The band gap is 0 eV for lanthanum tritelluride (LaTe3), 3.67 eV for Li2TiTeO6, 1.93 eV for K2Cd2Te3, 0.15 eV for bismuth telluride, 2.0 eV for Te2V2O9, 0.76 eV for SnSe0.9Te0.1, 1.2 eV for ZnGaTe2, 0.33 eV for tellurium (Te), 2.12 eV for CsZnGdTe3 and 1.64 eV for ZnCd4Te5.